Some typical values of the band gap are 3.5 eV for LiTa3(Bi2O7)2, 2.24 eV for Bi4Cl3IO4, 0.9 eV for BaFMgBi and 1.4 eV for Ba2BiInSe5.